Nb₃Sn is a metallic conductor, and has no band gap.

UCu₂Sn is a metallic conductor, and has no band gap.

SnS1.2Se0.8 and Cs2SnCl5.77Br0.23 have band gaps of 1.71 and 4.63 eV, respectively.

The band gap in ZnSnSb₂ amounts to 0.4 eV.

The band gap in K₂Au₂SnS₄ amounts to around 2.78 eV.

The valence and conduction bands of MgSnN₂ are separated by approximately 2.3 eV.

For Ce₃Sn₇, the band gap is zero.

How wide is the band gap in Ca₂Sn? It's 0.9 eV.

For LaNiSn, the band gap is zero.